Take the energy gap of CdLa₂O₂Se₂ to be 3.3 eV. K₂FeGe₃Se₈'s energy gap is about 1.95 eV. With an energy gap of 2.2 eV, Li0.5Ag0.5GaSe2 is a semiconductor. Cu₂BaSnSe₃S is known to have an energy gap of 1.55 eV. The energy gap is 2.47 eV in CsCdSmSe₃, against 1.13 eV in hafnium(IV) selenide. BaZnGeSe₄'s energy gap is 2.46 eV. Pd₃Bi₂Se₂ is a metal, with no energy gap. Take the energy gap of RhSe₃ to be about 0.7 eV. The energy gap in cadmium selenochromite amounts to about 1.3 eV.